The band gap of CsBe2BO3F2 is 8.23 eV. ScV0.4P0.6O4's band gap is 3.61 eV. Caesium oxide (Cs2O) is known to have a band gap of about 2.0 eV. Take the band gap of ferrous niobate (FeNb2O6) to be approximately 2.08 eV.